The accepted value for the bandgap of BeO is 10.6 eV.

With a bandgap of about 1.87 eV, Pr4Se3O4 is a semiconductor.

AgIO3 is a wide-gap material. Its bandgap is 3.4 eV.

Co2O3 is known to have a bandgap of 1.8 eV.

Take the bandgap of SrNb2V2O11 to be about 2.01 eV.

The bandgap of Ba2YNbO6 (3.8 eV) is narrower than that of Ba2GdSbO6 (4.46 eV).

The bandgap in Sb5O7I amounts to around 3.3 eV.

What is the bandgap of LaBi2ClO4? It is approximately 2.79 eV.

Another example is SmFeO3, with a bandgap of 2.06 eV.